RbPb₂Cl₂Br₃ is a wide-gap material whose bandgap is 3.62 eV.

Nb₃Br₈ is known to have a bandgap of about 0.37 eV.

For Cs3(Sb0.43Bi0.57)2Br9, the bandgap is 2.11 eV.

The bandgap in CsSn0.66Ge0.34Br3 amounts to around 1.9 eV.

CsSnIBr₂ is a semiconductor. Its bandgap is about 1.65 eV.

The conduction band of HgIBr lies about 2.7 eV above its valence band.